UPdSn is a metal ($E_g$ = 0 eV). What is the band gap of Pd16S7? It has none, as it is a metal. The band gap of ScPdGe is 0 eV, as it is metallic. Take the band gap of PdS to be 1.6 eV. SrPd2Sb2 has no band gap: it is a metal. What is the band gap of CuPd? It has none, as it is a metal. $E_g$(ErPdSb) = 0.28 eV. P2Pd3S8 is characterized by a band gap of 2.12 eV. YPd2Pb is a metallic conductor, and has no band gap. EuPd2Sb2 is a metallic conductor, and has no band gap.